{"formula": "TaCu3Se4 (P-43m, 298 K)", "source": "experimental", "unit cell": "a = 5.66 Å"}
{"formula": "SnAs (Fm-3m, powder, rock salt (NaCl type))", "source": "experimental", "unit cell": "a = 5.72 Å"}
{"formula": "La6Ni6P17 (I-43m, powder, 295 K)", "source": "experimental", "unit cell": "a = 10.17 Å"}
{"formula": "AsS (P21/c, 293 K)", "source": "experimental", "unit cell": "25.0 Å³ per atom"}
{"formula": "SmSF (P4/nmm, powder)", "source": "experimental", "unit cell": "a = 3.88 Å"}
{"formula": "C3H4N2SCl (P21/c, 298 K)", "source": "experimental", "unit cell": "12.1 Å³ per atom"}
{"formula": "Ca19In8N7 (Fm-3m, powder)", "source": "experimental", "unit cell": "a = 14.72 Å"}
{"formula": "MnWO4 (P2/c)", "source": "experimental", "unit cell": "a = 4.82 Å, b = 5.75 Å, c = 4.99 Å"}
{"formula": "Ga9Ir2 (Pc)", "source": "experimental", "unit cell": "a = 6.43 Å, b = 6.41 Å, c = 8.81 Å"}
{"formula": "Ta2CS2 (R-3m, 3-layer polytype, powder)", "source": "experimental", "unit cell": "a = 3.28 Å, c = 25.62 Å"}
{"formula": "FeS2 (Pa-3, pyrite)", "source": "experimental", "unit cell": "a = 5.43 Å"}
{"formula": "SrTh2Se5 (P21/c, 113 K)", "source": "experimental", "unit cell": "26.6 Å³ per atom"}
{"formula": "HoSb2O4Cl (P4212)", "source": "experimental", "unit cell": "a = 7.74 Å"}
{"formula": "Ce2Si3Ni (P6/mmm)", "source": "experimental", "unit cell": "a = 4.05 Å, c = 4.29 Å"}
{"formula": "NdBi (Fm-3m)", "source": "experimental", "unit cell": "a = 6.42 Å, 33.1 Å³ per atom"}
{"formula": "Fe2.51Al0.26O4 (Fd-3m)", "source": "experimental", "unit cell": "a = 8.34 Å"}